UPt2Si2
Forbidden gap: 0 eV

SrAlSiH
Forbidden gap: 0.63 eV